Cesium hexaiodoplatinate has a 1.3 eV bandgap.

What is the bandgap of Cu3Pt? It has none, as it is a metal.

LaInPt has no bandgap: it is a metal.

For Mo3Pt, the bandgap is zero.

Take the bandgap of yttrium platinum antimonide to be around 0.16 eV.

The conduction band of platinum diarsenide lies around 0.5 eV above its valence band.

LaPtSi has no bandgap: it is a metal.

For BaPtSi3, the bandgap is zero.

UPtGa5 is a metal ($E_g$ = 0 eV).

Pt3Th7 has a bandgap of 0 eV. It is a metal.